Some typical values of the gap are 2.83 eV for Cs3Sb1.48Bi0.52Cl9 and 2.17 eV for CsGaSe₃.